compound, source, elastic constant C66 [GPa]
MoSi2 (I4/mmm), measured, 193.6
"CaWO4 (I41/a, 300 K)", measured, 45.07